GaZr₂ is a metal (E_g = 0 eV).

Zn0.9Ga0.1N0.1O0.9 is characterized by a band gap of approximately 2.82 eV.

The band gap of UNiGa is 0 eV, as it is metallic.

Going from GaP0.5As0.5 to Cu0.88Ga0.815Ge0.17S2, the band gap rises from 2.03 eV to 2.15 eV.

ScGa₃ has a band gap of 0 eV. It is a metal.

Consider Li0.6Ag0.4GaS2, which has a band gap of 3.4 eV.

Take the band gap of RuGa₂ to be 0.42 eV.

Consider AgGaSnSe₄, which has a band gap of about 1.7 eV.

Another example is CdGa₄Sb₄Te, with a band gap of 0.8 eV.